AgPbSbS3 is known to have a band gap of about 1.5 eV. LaAg is a metal (Eg = 0 eV). Ag2Nb4O11 is a wide-gap material with a band gap of 3.1 eV. For Ag3AuTe2, Eg = 0.58 eV. How wide is the band gap in AgAlSnSe4? It's around 1.85 eV. Rb2AgPS4 has a wider band gap (2.6 eV) than silver antimony sulfide (AgSbS2) (1.72 eV). AgY has no band gap: it is a metal. NiAg2O2 has a band gap of 0 eV. It is a metal. The accepted value for the band gap of Eu3Ag2Ge2Se8 is approximately 2.0 eV.